Cd0.9716Zn0.0284Te
Band gap: 1.53 eV

Ba5In4Te4S7
Band gap: 2.13 eV

dithallium tritelluride (Tl2Te3)
Band gap: 0.7 eV

Zn0.1Cd0.9Te0.1S0.9
Band gap: 2.16 eV